UPt2Sn has a band gap of 0 eV. It is a metal.

Cu3LiSn2O6 has a band gap of 2.2 eV.

With a band gap of 1.5 eV, NaSn0.5Fe0.5S2 is a semiconductor.

Li2CoSn3S8 exhibits a band gap of 1.36 eV.

Ca3Rh4Sn13 is a metallic conductor, and has no band gap.

LiLa3SnS7 (Eg = 2.4 eV) is a semiconductor.